La₄Se₃O₄ is a semiconductor. Its bandgap is about 1.89 eV.

Another example is La₃GaS₅O, with a bandgap of 2.3 eV.

Ag₂Ta₄O₁₁'s bandgap is about 3.9 eV.

It takes approximately 1.91 eV to lift an electron across the bandgap of C₈H₂₂N₂OBi₂I₈.

How wide is the bandgap in Ba₂GdSbO₆? It's 4.46 eV.

Lithia (Li₂O) possesses a bandgap of 8.0 eV.

SrPd₃O₄ and gadolinium titanate (Gd₂Ti₂O₇) have bandgaps of 0.22 and 3.5 eV, respectively.

How wide is the bandgap in BaSn(PO₄)₂? It's 3.65 eV.

C₂₄H₂₆N₂O₂S₂ is a semiconductor with a bandgap of 2.74 eV.